Bismuth zirconate is a semiconductor. Its band gap is 2.27 eV. Lithium iridate is a narrow-gap material. Its band gap is 0.34 eV. For silver orthomolybdate, the band gap is around 3.38 eV. Another example is Zn0.95Mg0.05O, with a band gap of around 3.26 eV.